Table 1. Bandgap of some solids
Material	$E_g$ (eV)
UFe₄P₁₂	0.05
PdPS	1.4
Th₃P₄	0.43
ScPO₄	7.2
Nb₃P	0
SrCd₂P₂	1.29
Mn₃P	0
CdSiP₂	2.2
Li₄P₂S₆	3.74
AgBi(PSe₃)₂	1.4